The band gap is 2.62 eV in Na₆Cd₇S₁₀, against 0.65 eV in PdSSe. For BaHf0.057Zr0.943S3, E_g = 1.87 eV. InSb₂S₄Cl exhibits a band gap of 1.8 eV.